Cu2CeSe3 is known to have a gap of approximately 0.22 eV.

What is the gap of CuGa0.95In0.05Se2? It is around 1.65 eV.

The gap in RbHgSbSe3 amounts to about 1.75 eV.

In4SnSe4 has a wider gap (1.6 eV) than SnS0.3Se0.7 (0.91 eV).

For molybdenum diselenide, the gap is about 1.1 eV.

Take the gap of Cu1.95Zn1.00Ge0.37Si0.64Se4 to be about 1.78 eV.

For MgGa2Se4 (I-4), Eg = 2.96 eV.

ZnSe0.5Te0.5's gap is 2.3 eV.

Eg(mercury indium selenide (HgIn2Se4)) = 1.45 eV.